Another example is Cs2MgSn3Se8, with a bandgap of about 1.92 eV.

Consider Cs2SnAs2Se9, which has a bandgap of 1.45 eV.

SnSe0.87S0.1I0.03 is a semiconductor with a bandgap of 0.93 eV.

The bandgap of Na8Sn2(Ge2S6)2 is 2.06 eV.